Experimental results

Cu (Fm-3m): Volume size factor of Fe dissolved in fcc Cu, (1/V)(dV/dx) = (3/a)(da/dx) in the dilute limit, x being the atomic fraction of Fe; positive means the lattice expands (by 0.0457% in volume per at.% Fe) | measured | value 0.0457 relative volume change per unit atomic fraction of Fe